## BeS (F-43m, powder, 295 K): Zero-pressure bulk modulus B0 of zinc-blende BeS from a Birch fit to volume against pressure up to the transition near 59 GPa at room temperature (±2 GPa, with B0' = 3.5; no pressure medium, so not strictly hydrostatic)
Experimental results
value: 105 GPa

## PdSe2 (Pbca, powder): Pressure at which orthorhombic Pbca PdSe2 begins its reversible change to the cubic pyrite phase (Pa-3) on compression; some Pbca phase persists up to 14.88 GPa
Experimental results
value: 6.21 GPa